Experimental results

Experiments find that Al2SiO4.58F1.42H0.58 (Pnma) has an elastic constant C66 of 110.2 GPa.